[lab-measured] Ni (Fm-3m, polycrystal): Ru-Ni nearest-neighbour distance around substitutional Ru in fcc Ni with 2 at.% Ru (uncertainty 0.004 A; longer than the Ni-Ni distance of pure Ni): value = 2.506 A
[lab-measured] MgB2 (P6/mmm, powder, 16 K): Al-B bond length in the (0001) MgB2/AlB2 superlattice with one Mg plane alternating with one Al plane (n = 1, ordered MgAlB4), at 16 K: value = 2.39 A
[lab-measured] InP (F-43m): Ga-P nearest-neighbour bond length in In0.34Ga0.66P (66% of the In replaced by Ga); the same study finds 2.342 A in pure GaP and 2.531 A for In-P in pure InP: value = 2.355 A
[lab-measured] LiNbO3 (R3c): Distance by which Er, occupying the Li site (not the Nb site), is shifted from the ferroelectric Li position along the polar axis (magnitude only), at 4e19 Er per cm3 near the surface: value = 0.46 A
[lab-measured] YVO3 (Pnma, powder, 65 K): Lattice constant of YVO3 along the stacking axis of the V planes (c in Pbnm, b in Pnma) with G-type antiferromagnetic order at 65 K; it is longer than the 7.53254 A measured with C-type order at 80 K, just above the first-order spin and orbital transition: value = 7.5503 A
[lab-measured] In2O3 (R-3c, powder): Lattice constant b of Pbcn In2O3 (4 formula units per cell) made from the R-3c phase and recovered to ambient pressure; the R-3c phase has a = 5.4814 A, c = 14.4998 A (6 formula units): value = 5.4821 A
[lab-measured] BaO2 (I4/mmm, powder, 300 K): Lattice constant b of the high-pressure Cmmm phase of BaO2 (Z=2, O-O dumbbells along a), formed from I4/mmm, measured at 49.4 GPa and room temperature: value = 3.8922 A
[lab-measured] Mn3GaN (Pm-3m, film): Out-of-plane lattice parameter of a (001) film whose in-plane parameter is stretched to 3.916 A (about +0.46% biaxial tensile strain from the cubic bulk value of 3.898 A): value = 3.891 A